CNTSe possesses a band gap of around 1.1 eV.

Take the band gap of Zn0.12Mn0.88Ga2Se4 to be about 2.65 eV.

How wide is the band gap in CsCdGdSe3? It's about 2.6 eV.

What is the band gap of K2FeGe3Se8? It is approximately 1.95 eV.